AuPb2 is a metal, with no band gap.

The band gap in KPb2Br5 amounts to 4.12 eV.

With a band gap of about 3.15 eV, Pb2Nb2Se4O15 is a wide-gap material.

Pb2P2S6 has a 2.57 eV band gap.

PbO2's band gap is 1.7 eV.

PbSnS3 possesses a band gap of 1.05 eV.

The valence and conduction bands of Sr2PbO4 are separated by around 1.75 eV.

E_g(PbTb2Te4) = 0.49 eV.

Ca5MnPb3 has no band gap: it is a metal.

Take the band gap of PbSbO2Br to be 2.67 eV.